CuB2O4 exhibits a gap of about 4.0 eV.

B (β-rhombohedral) is known to have a gap of 1.56 eV.

CrB2 is a metal (Eg = 0 eV).

BaAl2B2O7 possesses a gap of 6.19 eV.

For LuNiBC, the gap is zero.

Zr0.75Nb0.25B2 has no gap: it is a metal.

YB4 is a metallic conductor, and has no gap.

Pd5B2 has a gap of 0 eV. It is a metal.

Re3B is a metal (Eg = 0 eV).

HfB2 is a metal (Eg = 0 eV).